The band gap in Ba0.35Sr0.65Si2 amounts to approximately 1.15 eV. Ni3Si has no band gap: it is a metal. Y4S3(Si2O7) is known to have a band gap of around 3.6 eV. Cu2Sn0.5Si0.5S3 exhibits a band gap of approximately 1.4 eV. What is the band gap of Rh4Sc5Si10? It has none, as it is a metal. SiMo3 has a band gap of 0 eV. It is a metal. The valence and conduction bands of Mn4Si7 are separated by approximately 0.6 eV. The band gap of PrRh2Si2 is 0 eV, as it is metallic. The band gap of LaPdSi3 is 0 eV, as it is metallic. What is the band gap of Mn5SiB2? It has none, as it is a metal.